$E_g$(I) = 1.3 eV.

LaI3 ($E_g$ = 3.3 eV) is a wide-gap material.

For Cs3Bi2Br4.44I4.56, the band gap is 2.13 eV.

For SbSI, the band gap is about 1.84 eV.